Consider BaLa2ZnO5, which has a gap of approximately 4.7 eV.

LaOCuSe (Eg = 2.8 eV) is a semiconductor.

The valence and conduction bands of CuLa3GeSe7 are separated by 2.0 eV.

LaPd2Sb2 is a metallic conductor, and has no gap.

Another example is LaOBr, with a gap of about 5.35 eV.

LaOMnAs is known to have a gap of about 1.07 eV.